Values from experiment

Cr (Im-3m, film, 200 nm): Néel temperature (spin-density-wave antiferromagnetic order) of a 200 nm epitaxial Cr film with 2.9 at.% Co on MgO(100) by measurement -> value 233 K
NaMnBi (P4/nmm, powder): Approximate temperature below which Bi vacancies and charge order into a 3x3x1 checkerboard superlattice (P4/nmm to P-4m2 on cooling) in quenched NaMnBi with about 14% Bi vacancies (Na0.82MnBi0.86, also Na-deficient). In furnace-cooled Na0.92MnBi, with no measured Bi deficiency, the transition is much weaker and lies below 100 K, so the vacancies raise it by measurement -> value 250 K
Mn5Si3 (P63/mcm, polycrystal): Curie temperature (ferromagnetic order) of MnFe4Si3, with 80% of Mn replaced by Fe (undoped Mn5Si3 is antiferromagnetic below 100 K) by measurement -> value 302 K
MnSn2 (I4/mcm): Néel temperature of MnSn2 (approximate): on cooling, the paramagnet orders into the upper of its two antiferromagnetic states by measurement -> value 325 K
BaC2 (I4/mmm, powder): Temperature below which tetragonal I4/mmm BaC2 transforms to the monoclinic C2/c phase on cooling at ambient pressure (an upper limit for the transition); C2/c is the low-temperature phase by measurement -> value 170 K
BaTiO3 (R3m, powder): Ferroelectric Curie temperature (tetragonal to cubic paraelectric) with 5% of Ti replaced by Hf (x = 0.05), down from 385 K without Hf by measurement -> value 380 K
EuO (Fm-3m): Ferromagnetic Curie temperature of Eu1-xBaxO with x = 0.116 of the Eu replaced by Ba (pure EuO: 69 K) by measurement -> value 56.5 K
MnCo2Si (Fm-3m, polycrystal): Ferromagnetic Curie temperature with 5% of the Co replaced by Ir (Co1.9Ir0.1MnSi), against 1008 K undoped by measurement -> value 983 K